K2TiCu2S4 possesses an energy gap of 2.04 eV. CsYbZnS3 has an energy gap of approximately 2.61 eV. With an energy gap of around 1.51 eV, Tl4Sn5S12 is a semiconductor. HfS1.81Te0.19 is a semiconductor. Its energy gap is 0.88 eV. The energy gap of Zr0.2Ti0.8S3 is around 1.19 eV. Take the energy gap of EuZrS3 to be about 1.09 eV. For Eu2ZnGe2S6O, the energy gap is around 2.35 eV. K2Au2SnS4 is a semiconductor with an energy gap of around 2.78 eV. Another example is As2S3, with an energy gap of 2.5 eV. The energy gap of CuAlS2 is about 3.5 eV.